Reported measurements

compound, source, value [at.% Zn]
"Zr (P63/mmc, 923 K): Solubility limit of Zn in hcp alpha-Zr at 650 °C, next to a ZnZr layer, in atomic percent Zn (±0.3)", measured, 0.76